The bandgap is 2.46 eV in K2Ce(PO4)2, against 1.65 eV in KTbSe4.